DyI3 (R-3, 298.15 K) | lab-measured | heat capacity 103.4 J/(mol K)
Ni (Fm-3m, 298.15 K) | lab-measured | heat capacity 26.1 J/(mol K)